Values from experiment

Researchers measured C5H9O3N (P21/c, 295 K) and found that its unit cell is 8.62 Å³ per atom. Researchers measured HS3N (Pnma) and found that its unit cell is a = 7.873 Å, b = 12.858 Å, c = 7.39 Å, 18.70 Å³ per atom. When La5Ge2C2 (Pbam) is measured, the unit cell is a = 8.873 Å, b = 12.946 Å, c = 4.273 Å, 27.27 Å³ per atom. When CsAg3Se2 (C2/m) is measured, the unit cell is a = 16.742 Å, b = 4.441 Å, c = 9.097 Å.